Band gap
- SrB4O7: 10.33 eV
- RbZn2BO3Cl2: 6.26 eV
- B6P: 3.3 eV
- LuB2Ru3: 0 eV
- NbB: 0 eV
- InBO3: 5.3 eV